What is the bandgap of Ta5Ge3? It has none, as it is a metal.

The bandgap of Ag4Ge is 0 eV, as it is metallic.

For Ag6Ge10P12, the bandgap is about 0.76 eV.

The bandgap of ZrGeTe is 0 eV, as it is metallic.

What is the bandgap of Cu2SrGeS4? It is around 2.8 eV.

URh2Ge2 is a metallic conductor, and has no bandgap.